Band gap
- Nb2Sn2O7: 2.3 eV
- Nb3B4: 0 eV